| Compound | Gap (eV) |
|---|---|
| Ti4Ir2O | 0 |
| UIrGa | 0 |
| Ir4Si10Y5 | 0 |
| Sn4Ir | 0 |
| Ir3Si5 | 1.2 |
| Ir3Th7 | 0 |